| Crystal | Band gap (eV) |
|---|---|
| NbN | 0 |
| LiSi2N3 | 6.4 |
| ThNF | 3.0 |
| LiZnN | 1.98 |
| Ba3N | 0 |
| CaSnN2 | 2.3 |
| YN | 1.5 |
| BaYSi4N7 | 4.9 |
| Li3N | 2.2 |
| RbTaN2 | 2.5 |